Table 4. Forbidden gap of some solids
Material	$E_g$ (eV)
SrBi₂O₆	1.93
SrCrO₄	2.44
SrMg₃SiN₄	3.9
SrBi₂Nb₂O₉	3.43
SrCaTa₂(NO₂)₂	2.35
Sr2Ni0.4Zn0.6TeO6	3.86
SrCl₂	7.5
Sr₂Sb₂S₃O₂	2.44
SrFe₄As₁₂	0
Ba0.5Sr0.5Nb2O6	3.4